Measured properties

## C8H10BrNO (P-1, 295 K)
Measured results
unit cell: 10.09 Å³ per atom

## ZnAg2P2O7 (P42/mnm)
Measured results
unit cell: a = 7.743 Å, c = 10.5 Å, 13.11 Å³ per atom

## LiBH9C2N (P21/c, 188 K)
Measured results
unit cell: 9.31 Å³ per atom

## Tl2CdSiTe4 (I-42m, powder)
Measured results
unit cell: a = 8.412 Å, c = 7.029 Å

## CeHg2 (P6/mmm)
Measured results
unit cell: a = 4.942 Å, c = 3.54 Å, 24.96 Å³ per atom

## TiRuP (P-62m, powder)
Measured results
unit cell: a = 6.325 Å

## Sb2OsO2F14 (P-1, 100 K)
Measured results
unit cell: 14.14 Å³ per atom

## CaMgGe (Pnma)
Measured results
unit cell: b = 4.42 Å, c = 8.34 Å

## Bi1.6Sb0.4S3 (Pnma)
Measured results
unit cell: b = 3.981 Å

## Zn(BiO3)2 (P42/mnm, powder)
Measured results
unit cell: a = 4.839 Å, c = 9.742 Å

## TlBiTe2 (R-3m)
Measured results
unit cell: a = 4.526 Å, c = 23.12 Å

## Sr2Ga2H2OF10 (Cmce, 295 K)
Measured results
unit cell: a = 7.792 Å, b = 19.65 Å, c = 10.687 Å, 12.03 Å³ per atom

## ZrRe2 (P63/mmc, polycrystal)
Measured results
unit cell: a = 5.27 Å, c = 8.636 Å

## VCrMoO7 (P-1, powder)
Measured results
unit cell: a = 5.531 Å, b = 6.585 Å, c = 7.864 Å

## Zr1.6Nb0.4AlC (P63/mmc)
Measured results
unit cell: a = 3.267 Å, c = 14.451 Å

## CaFe2As1.975P0.025 (I4/mmm)
Measured results
unit cell: a = 3.899 Å, c = 11.706 Å